TlBr (Pm-3m) was studied experimentally, and its band gap equals 2.68 eV. ZrS3 (P21/m, roughly, at an unstated temperature) was studied experimentally, and its band gap equals 2.0 eV. Te0.4Se0.6 (P3121, film, transmittance and reflectance) was studied experimentally, and its band gap equals 1.25 eV. As measured, LuVO4 (I41/amd, optical absorption) is found to have a band gap of 3.76 eV. As measured, TlAsS2 (P21/c, lorandite, polarized optical spectroscopy) is found to have a band gap of 2.25 eV. YbTe (Fm-3m, upper end of a quoted experimental range) was studied experimentally, and its band gap equals 1.75 eV. Fe2O3 (R-3c, film, corundum (alpha), UV-vis absorption) was studied experimentally, and its band gap equals 2.12 eV. Ca3Fe2Cl2O5 (I4/mmm, ellipsometry) was studied experimentally, and its band gap equals 2.08 eV. As measured, Sr2TiO4 (I4/mmm, powder, UV-Vis against BaSO4) is found to have a band gap of 3.5 eV. CoCr2O4 (Fd-3m, optical conductivity onset from reflectivity, 10 K) was studied experimentally, and its band gap equals 2.5 eV. Al0.3Ga0.7Sb (F-43m, zinc blende, photoluminescence, 300 K) was studied experimentally, and its band gap equals 1.11 eV. BaZnSO (Cmcm, powder, diffuse reflectance) was studied experimentally, and its band gap equals 3.9 eV. CdAg2GeS4 (Pna21, UV/vis/NIR diffuse reflectance) was studied experimentally, and its band gap equals 2.32 eV. CdTe (F-43m, film, zincblende, UV-Vis absorption) was studied experimentally, and its band gap equals 1.56 eV. As measured, CuInTe2 (I-42d) is found to have a band gap of 0.95 eV. KHfCuSe3 (P21/m, powder, diffuse reflectance) was studied experimentally, and its band gap equals 1.3 eV. As measured, AgSbS2 (Fm-3m, optical) is found to have a band gap of 1.89 eV. Bi3ClO4 (C2/c, powder, optical absorption edge) was studied experimentally, and its band gap equals 3.16 eV. As measured, CdS0.3Te0.7 (F-43m, film, optical transmission) is found to have a band gap of 1.43 eV. As measured, BaZrS3 (Pnma, powder, diffuse reflectance) is found to have a band gap of 1.88 eV. As measured, PbSe (Fm-3m, film, optical absorption) is found to have a band gap of 0.29 eV. GaAs (F-43m, film, zincblende, photoluminescence, 300 K) was studied experimentally, and its band gap equals 1.41 eV. As measured, GaSb (F-43m, photoluminescence peak, 296 K) is found to have a band gap of 0.72 eV. SrIn2O4 (Pnma, powder, orthorhombic, diffuse reflectance) was studied experimentally, and its band gap equals 3.67 eV.